Cu1.95Zn1.00Ge0.37Si0.64Se4 has a forbidden gap of 1.78 eV.

ZnCd2Se3 is characterized by a forbidden gap of 1.99 eV.

The valence and conduction bands of RbZn2BBr2O3 are separated by approximately 5.79 eV.

Trizinc diarsenide (Zn3As2) is a semiconductor with a forbidden gap of about 0.93 eV.

Zn0.97Cd0.03Se is a semiconductor whose forbidden gap is 2.66 eV.

How wide is the forbidden gap in Zn3WN4? It's 4.0 eV.

What is the forbidden gap of In2O3(ZnO)3? It is 2.6 eV.

The conduction band of Ca(ZnSb)2 lies about 0.26 eV above its valence band.

Another example is zinc aluminum sulfide, with a forbidden gap of 3.42 eV.

What is the forbidden gap of Li0.9Zn0.1Ge1.9Ga0.1N3? It is around 3.72 eV.